NbAgSe2O7 is characterized by a band gap of about 3.12 eV. What is the band gap of CuRh2Se4? It has none, as it is a metal. Ga0.6In1.4Se3 is a semiconductor with a band gap of approximately 2.09 eV. It takes 1.77 eV to lift an electron across the band gap of Cd4GeSe6.